Forbidden gap
- Ti3Bi: 0 eV
- Ti2AlN: 0 eV
- Na2La2Ti3O10: 3.5 eV
- titanium: 0 eV